Another example is Ba3SnSb2Se8, with a forbidden gap of 0.97 eV.

LaAuSb2 has a forbidden gap of 0 eV. It is a metal.

How wide is the forbidden gap in Cs3Sb1.7Bi0.3Cl9? It's about 2.85 eV.

Sb5O7I is a wide-gap material with a forbidden gap of approximately 3.3 eV.

How wide is the forbidden gap in Sb1.97Cr0.03Te3? It's 0.17 eV.

Sr3AlSb3 is characterized by a forbidden gap of 0.7 eV.